YbAgCu4 is metallic, so its bandgap is 0 eV. Fe3Si5Y2 has no bandgap: it is a metal. What is the bandgap of Ru2Y? It has none, as it is a metal. YZn has no bandgap: it is a metal. What is the bandgap of B4Ru4Y? It has none, as it is a metal. Eg(Y2Mo4O15) = 3.5 eV. Y2AlGe3 is a metal (Eg = 0 eV). For CsYSiS4, Eg = 3.8 eV. CsZnYSe3's bandgap is 2.41 eV. YCuTe2's bandgap is around 0.6 eV.